Cs₂Cd₃Te₄ is characterized by a band gap of 2.45 eV.

With a band gap of 2.36 eV, Cs₃Sb₂Br₉ is a semiconductor.

The valence and conduction bands of CsZnGdTe₃ are separated by 2.12 eV.

Take the band gap of Cs₃Bi to be approximately 0.5 eV.

The band gap of CsEuBr₃ is 2.9 eV.

CsIn0.33W1.67O6 has a band gap of about 3.5 eV.

CsZnHoTe₃ possesses a band gap of 2.12 eV.

E_g(Cs3Bi1.2Sb0.8Br9) = 2.47 eV.

What is the band gap of Cs2SnCl2.35Br3.65? It is 3.4 eV.

Cs₂Cr₃As₃ is a metal (E_g = 0 eV).